Values from experiment

| formula | value [%], experimental |
|---|---|
| PbO2 (P42/mnm): Volume decrease (positive means denser) at 7 GPa when PbO2 goes from its CaCl2-type distorted rutile form to the cubic modified-fluorite phase (Pa-3, fcc lead with 6+2 oxygen coordination, not ideal Fm-3m fluorite) | 6.9 |
| SiNi (P213, powder): Decrease in the ambient-pressure volume of NiSi on going from the MnP-type Pnma phase to the FeSi-type P213 phase (positive means P213 is the denser) | 6 |
| Ti (P63/mmc, powder, 295 K): Relative change in volume per atom when hcp (alpha) Ti becomes omega (P6/mmm) Ti, at ambient pressure and room temperature (negative means omega is denser) | -1.9 |
| Sn (Im-3m, polycrystal, 295 K): Drop in cell volume from bcc Sn to the coexisting hcp phase at about 168 GPa and room temperature (positive: hcp is denser) | 1 |
| YGaO3 (P63cm): Increase in the average distance along c from Y to the planes of its antiprism oxygens (O1, O2) across the Y(Mn,Ga)O3 series, from YMnO3 to YGaO3; positive means longer on the Ga side, so replacing Ga by Mn shortens it | 6 |
| LaBi (Fm-3m, powder): Volume decrease of LaBi at the 11 GPa transition from rock salt to the tetragonal P4/mmm (distorted CsCl-type) phase; positive means the high-pressure phase is smaller | 10 |
| Fe3Ge (P63/mmc): Relative decrease in the magnetization of hexagonal Fe3Ge when 20% of the Fe is replaced by Mn (positive means lower than without Mn; measuring temperature not stated) | 19 |
| Si (Fd-3m, film): Amount (up to) by which the lattice contraction of Si1-yCy with substitutional carbon, for y below 0.012, exceeds that of Vegard's rule between Si and diamond (positive means the lattice is smaller than the linear interpolation, a negative deviation) | 30 |